Reported measurements

[experimental] MoTe2 (P21/m, film, 10.7 nm, (001) face, 1T' (monoclinic)): work function = 4.17 eV
[experimental] Al (Fm-3m, surface, (110) face, fcc): work function = 4.28 eV
[experimental] Pb (Fm-3m): work function = 4.25 eV
[experimental] W (Im-3m): work function = 4.55 eV
[experimental] Ta (Im-3m): work function = 4.25 eV
[experimental] Ag (Fm-3m, surface, (111) face, fcc, 295 K): work function = 4.62 eV
[experimental] Pd (Fm-3m, (100) face): work function = 5.48 eV
[experimental] WS2 (P63/mmc, monolayer): work function = 4.9 eV
[experimental] SnSe2 (P-3m1, few layer, (001) face, layered, van der Waals): work function = 4.9 eV
[experimental] CH6NSnCl3 (Pc, film): work function = 4.87 eV
[experimental] ZnO (P63mc, surface, wurtzite): work function = 4.08 eV
[experimental] WSe2 (P63/mmc, film, (001) face, 2H): work function = 5.1 eV
[experimental] Pt (Fm-3m, film): work function = 5.62 eV
[experimental] MnBi2Te4 (R-3m, film, 5 layers, (001) face, layered septuple-layer structure, 300 K): work function = 4.4 eV
[experimental] TiPt3 (Pm-3m, (111) face): work function = 5.02 eV
[experimental] W18O49 (P2/m, nanostructure, monoclinic): work function = 4.8 eV